Values from experiment

[measured] VB2 (P6/mmm, give or take 0.17, for ⁵¹V, by nuclear magnetic resonance, for V): quadrupole coupling = 2.18 MHz
[measured] CaMg(CO3)2 (R-3, for ²⁵Mg, by magic-angle-spinning NMR, for Mg): quadrupole coupling = 0.9 MHz
[measured] TiAl3 (I4/mmm, for ⁴⁹Ti, at room temperature, by nuclear magnetic resonance, for Ti): quadrupole coupling = 14.39 MHz
[measured] Mg(HO)2 (P-3m1, for ²⁵Mg, by nuclear magnetic resonance, for Mg): quadrupole coupling = 3.09 MHz
[measured] SrSnO3 (Pnma, for ⁸⁷Sr, by nuclear magnetic resonance, for Sr): quadrupole coupling = 31.6 MHz
[measured] BaSO4 (Pnma, for ³³S, by solid-state NMR, for S): quadrupole coupling = 1.76 MHz
[measured] BiVO4 (C2/c, for ⁵¹V, by solid-state nuclear magnetic resonance, on a polycrystal, for V): quadrupole coupling = 4.97 MHz
[measured] BaCO3 (Pnma, for ¹³⁷Ba, by nuclear magnetic resonance, for Ba): quadrupole coupling = 17.4 MHz
[measured] NaNbO3 (Pmc21, for ²³Na, the larger of two sites, by nuclear magnetic resonance, on a sample made by solid-state synthesis, for Na): quadrupole coupling = 2.1 MHz
[measured] ReH4NO4 (I41/a, for ¹⁸⁷Re, and dependent on temperature, at 291.8 K, by nuclear quadrupole and magnetic resonance, on a powder, for Re): quadrupole coupling = 110.62 MHz
[measured] ZnO (P63mc, for ⁶⁷Zn, at 296 K, by nuclear magnetic resonance, on a single crystal, for Zn): quadrupole coupling = 2.406 MHz
[measured] LiAlO2 (P41212, for ²⁷Al, by nuclear magnetic resonance, on a single crystal, for Al): quadrupole coupling = 3.33 MHz